For Y3Pt4Ge13, the bandgap is zero. Praseodymium scandium oxide (PrScO3) has a 4.74 eV bandgap. The conduction band of praseodymium(III) oxide lies around 3.8 eV above its valence band. For PrZnAsO, E_g = 1.9 eV.